The band gap is 8.29 eV in RbCl, against 3.27 eV in Rb7Sb3Cl16. Consider Cs3Bi2Br6.75Cl2.25, which has a band gap of around 2.67 eV. CaCl2 is an insulator whose band gap is around 10.5 eV. Rb2SnBr3Cl3 possesses a band gap of approximately 3.14 eV. CrOCl's band gap is 2.8 eV.